Laboratory data

By experiment, one obtains for NaNO2 (Imm2, calorimetric) a Debye temperature of 302 K.
Measurements on NaAlSi (P4/nmm, tetragonal anti-PbFCl type, calorimetric) yield a Debye temperature of 385 K.
Measurements on Zr2Ni (I4/mcm, calorimetric) yield a Debye temperature of 221 K.
Measurements on La7Ir3 (P63mc, hexagonal Th7Fe3-type, calorimetric) yield a Debye temperature of 163 K.
By experiment, one obtains for CeCo3B2 (P6/mmm, calorimetric) a Debye temperature of 505 K.
Measurements on Hf3Ta2 (Im-3m, calorimetric) yield a Debye temperature of 158.7 K.
By experiment, one obtains for YAgCu4 (F-43m, calorimetric) a Debye temperature of 294 K.
Measurements on Cu (Fm-3m, elastic) yield a Debye temperature of 330 K.
By experiment, one obtains for SnSe (Pnma, polycrystal, calorimetric) a Debye temperature of 189 K.
By experiment, one obtains for Fe0.56Ni0.44 (Fm-3m, elastic) a Debye temperature of 396 K.
By experiment, one obtains for LuRu2 (P63/mmc, calorimetric) a Debye temperature of 250 K.
By experiment, one obtains for NaSn2As2 (R-3m, trigonal layered, SnAs bilayers, calorimetric) a Debye temperature of 205 K.